The band gap in BaHgSnSe₄ amounts to 1.98 eV.

What is the band gap of SnP₂S₆? It is approximately 2.3 eV.

For Sn₂SbSe₂I₃, Eg = 1.22 eV.

Cu1.95Zn1.1Sn0.96Se4 is characterized by a band gap of 1.01 eV.